The conduction band of Al0.9In1.1Se3 lies 2.3 eV above its valence band.

InAs0.4Sb0.6 is a narrow-gap material whose band gap is approximately 0.1 eV.

Another example is InSb2Se4Br, with a band gap of approximately 1.35 eV.

La3In is a metal, with no band gap.

The band gap is 2.41 eV in Ba3ScInO5Cu2S2, against 1.9 eV in Ga1.04In0.96P2.

How wide is the band gap in Zn5In2S8? It's approximately 2.84 eV.

The accepted value for the band gap of InAs0.76P0.24 is about 0.61 eV.

CuIn3Se5's band gap is about 1.21 eV.

AuIn5Te8's band gap is around 0.77 eV.